[measured] BaSc2O4 (C2/c): unit cell = 14.01 Å³ per atom
[measured] MoSi2 (I4/mmm): unit cell = c = 7.855 Å